BiPt is a metallic conductor, and has no bandgap.

PuPt2In7 is metallic, so its bandgap is 0 eV.